Table 3. Energy gap of some solids
Material	$E_g$ (eV)
MoSe2	1.1
LaSbSe2O	1.0
K0.8Fe1.6Se2	0.5
Cu7GeSe5I	1.37
Li5AlSe4	3.65
AgCrSe2	0.5